For Ba₃LaNb₃O₁₂, Eg = 4.07 eV.

The valence and conduction bands of Ba2MnO2Ag1.86Se2 are separated by 1.18 eV.

BaZr0.92Fe0.08O3 is characterized by a band gap of 3.2 eV.

Ba3In2O5Cu2S1.5Se0.5 is a semiconductor whose band gap is about 1.65 eV.